{"formula": "CrSb (P63/mmc, powder): Linear thermal expansion coefficient of the c axis over 360-600 K, where the A-type antiferromagnetic Cr moment is falling on heating; positive means c lengthens as the order weakens; total value, phonon part included", "source": "lab-measured", "value [1e-6 per K]": 56.97}
{"formula": "CrSb (P63/mmc, powder): Linear thermal expansion coefficient of the a axis over 360-600 K, where the A-type antiferromagnetic Cr moment is falling on heating; negative means a shrinks as the order weakens; total value, phonon part included", "source": "lab-measured", "value [1e-6 per K]": -6.55}